The accepted value for the band gap of CsInSn2S6 is 2.47 eV.

Cs2SnS14 possesses a band gap of 2.44 eV.

The accepted value for the band gap of silver orthothioarsenite is 2.0 eV.

Gadolinium(III) sulfide is a semiconductor with a band gap of about 2.55 eV.

AgLa3GeS7 has a 2.5 eV band gap.

It takes about 2.5 eV to lift an electron across the band gap of CdYb2S4.

Mn2Ga2S5 has a band gap of 1.58 eV.

Plutonium monosulphide exhibits a band gap of 0.24 eV.

Cu3AsS4 possesses a band gap of 1.24 eV.

$E_g$(Er3GaS6) = 3.08 eV.